Values from experiment

AgI3O8 (I-4, 293 K) was studied experimentally, and its unit cell equals a = 8.128 Å, c = 23.46 Å, 16.15 Å³ per atom.
SbAsO4 (P21/m) was studied experimentally, and its unit cell equals 14.65 Å³ per atom.
As measured, In2NiS4 (Fd-3m) is found to have a unit cell of a = 10.505 Å.
CaF2 (Fm-3m, nanostructure) was studied experimentally, and its unit cell equals a = 5.462 Å.
CdIn4I6 (P4/mnc) was studied experimentally, and its unit cell equals a = 9.06 Å, c = 9.754 Å, 36.39 Å³ per atom.
As measured, In6TeO12 (R-3, powder) is found to have a unit cell of a = 9.441 Å, c = 8.994 Å.
TaAs2 (C2/m, powder, monoclinic OsGe2-type, C2/m setting) was studied experimentally, and its unit cell equals a = 9.337 Å, b = 3.385 Å, c = 7.771 Å.
As measured, LaRuSi3 (I4mm, powder, BaNiSn3-type tetragonal) is found to have a unit cell of a = 4.263 Å, c = 9.944 Å.
Fe0.9Ni0.1Se (P4/nmm) was studied experimentally, and its unit cell equals a = 3.771 Å, c = 5.503 Å.
As measured, RbNdP4O12 (C2/c) is found to have a unit cell of 13.67 Å³ per atom.
As measured, YMnO3 (Pnma, powder, orthorhombic perovskite, Pbnm setting) is found to have a unit cell of a = 5.26 Å, b = 5.85 Å, c = 7.36 Å.
Xe (P63/mmc, film, 26 K) was studied experimentally, and its unit cell equals a = 4.34 Å.
TiAl (P4/mmm) was studied experimentally, and its unit cell equals c = 4.071 Å.
As measured, Cd12Ge17B8O58 (P-4, 293 K) is found to have a unit cell of a = 14.928 Å, c = 4.697 Å, 11.02 Å³ per atom.
As measured, SrHg (Pm-3m, powder) is found to have a unit cell of a = 3.946 Å.
BaCo10As6 (Pnma) was studied experimentally, and its unit cell equals a = 16.405 Å, b = 6.858 Å, c = 8.955 Å, 14.82 Å³ per atom.